LiAlSe2 is a wide-gap material whose band gap is 3.6 eV. What is the band gap of Al2S3? It is around 4.1 eV. Ta3Al has no band gap: it is a metal. Consider CdAlInS4, which has a band gap of 3.2 eV.